For Ca₂CuO₂Cl₂, the band gap is 2.04 eV. CuGa₃Se₅ ($E_g$ = 1.82 eV) is a semiconductor. Cu₃DyS₃ is known to have a band gap of 1.6 eV. The band gap of MgCu₂ is 0 eV, as it is metallic. Another example is Ti0.96Cu0.04O2, with a band gap of approximately 3.06 eV. CuGe₂P₃ has a band gap of about 0.9 eV.